Ag₈GeTe₆
Band gap: 0.43 eV

Na₈Mn₂(Ge₂Se₆)₂
Band gap: 1.95 eV

Ge₁₂Pt₄Th
Band gap: 0 eV

GeV₄S₈ (F-43m)
Band gap: 0.3 eV

LiLa₃GeS₇
Band gap: 3.02 eV

LiGe₂N₃
Band gap: 4.16 eV